Experimental results

[measured] CrB2 (P6/mmm): Neel temperature: second-order transition from the incommensurate (cycloidal) antiferromagnet to the paramagnet on heating: value = 88.5 K
[measured] Pt (Fm-3m): Melting temperature of platinum under a pressure of 71 ± 5.1 GPa (±190 K), up from 2041 K at ambient pressure: value = 3810 K
[measured] Fe2O3 (R-3c, powder): Upper bound on the Morin temperature (weakly ferromagnetic to collinear antiferromagnetic order) of Zn-doped hematite: Zn completely suppresses the transition from 296 K down to this lowest measured temperature: value = 18 K
[measured] FeB (Pnma): Approximate Curie temperature of beta-FeB, below which the Fe spins order ferromagnetically (parallel): value = 590 K
[measured] CaCl2 (Pnnm): Approximate temperature of the second-order ferroelastic transition between orthorhombic Pnnm (stable below) and tetragonal rutile-type P42/mnm (stable above), at ambient pressure: value = 490 K
[measured] Mn2AlB2 (Cmmm, powder): Curie temperature (ordering of the ferromagnetic component) with 81% of the Mn replaced by Fe: value = 231.4 K
[measured] Ca(FeAs)2 (I4/mmm): Tetragonal-orthorhombic structural transition temperature, on warming, of CaFe2-xNixAs2 with x = 0.008 (0.4% of Fe replaced by Ni); 172 K when undoped: value = 161 K
[measured] Ta7Fe6 (R-3m): Néel temperature (approximate) of the Ta-Fe mu phase, below which it is antiferromagnetic: value = 336 K
[measured] Na3YCl6 (P21/c): Temperature of the structural transition of Na3YCl6 from the monoclinic P21/c cryolite-type phase (high-temperature form) to the R-3 stuffed LiSbF6-type phase (low-temperature form): value = 243 K
[measured] SrFeO3 (Pm-3m): Spin-glass transition temperature with one third of the Fe in SrFeO3 replaced by Mn (cubic, oxygen-deficient sample): value = 45 K
[measured] Fe3Si (Fm-3m): Ferromagnetic Curie temperature of Fe3-xMnxSi with x = 1 Mn in place of Fe, down from 803 K in Fe3Si: value = 200 K
[measured] MnGaPt (P63/mmc, film): Spin reorientation temperature on cooling from the ferromagnet to a canted state (ferromagnetic along c, with an in-plane component ordered antiferromagnetically along c): value = 160 K
[measured] CrPS4 (C2/m, nanostructure, 3 layers): Approximate Neel temperature of a three-layer CrPS4 sheet (A-type antiferromagnetic order with one uncompensated ferromagnetic layer), lower than the 38 K of the bulk crystal: value = 26 K
[measured] Ba3NbFe3(SiO7)2 (P321, powder): Curie-Weiss temperature (negative means antiferromagnetic interactions) with all Si replaced by Ge, Ba3NbFe3Ge2O14; against -173 K for unsubstituted Ba3NbFe3Si2O14 in the same study: value = -177 K
[measured] FeCuO2 (P63/mmc, powder): Temperature of the first (upper) antiferromagnetic-like ordering transition on cooling hexagonal 2H CuFeO2, from magnetic susceptibility; the spin arrangement was not determined: value = 16 K
[measured] Ti (P63/mmc): Temperature at which hcp (alpha) Ti transforms to bcc (beta) Ti at atmospheric pressure, on rapid heating at about 2600 K/s (uncertainty 7 K): value = 1166 K